Some typical values of the band-gap energy are 4.35 eV for Sr2SiS4, 5.1 eV for cadmium metasilicate, 3.33 eV for AgLaSiS4 (P21/c), 3.0 eV for SiC (α), 5.6 eV for magnesium silicon nitride (MgSiN2) and 4.43 eV for Ba2Si5N8.